Re6Se8Cl2 is known to have a band gap of about 1.58 eV. Ba2CoO2Ag2Se2 has a band gap of 1.49 eV. Copper zinc silicon selenide (Cu2ZnSiSe4) possesses a band gap of around 2.2 eV. The band gap of LiIn2CuSe4 is 1.5 eV.